Measurements on MoPbO4 (I41/a) yield an elastic constant C66 of 35.4 GPa.
Measurements on Si3N4 (P63/m) yield an elastic constant C66 of 119 GPa.
Measurements on CaWO4 (I41/a, 1.5 K) yield an elastic constant C66 of 40.3 GPa.
By experiment, one obtains for SnSe (Pnma, 300 K) an elastic constant C66 of 23.7 GPa.